Table 2. Band-gap energy of some solids
Material	Eg (eV)
CsCu2Br3	3.89
Cs2NaFeCl6	2.07
Cs2ZnSn3Se8	2.12
CsCdBr3	4.1
CsEuCl3	2.91
CsDyZnS3	3.84
Cs4MnSb2Cl12	2.98
CsZnPrTe3	2.12
CsSnCl2.7Br0.3	2.71
Cs1.96K0.04AgBiBr6	1.75